CeTiGe
Band gap: 0 eV

Mg2Ge0.2Si0.8
Band gap: 0.79 eV

Ge₁₀Rh₄Y₅
Band gap: 0 eV

Ta₂Ge
Band gap: 0 eV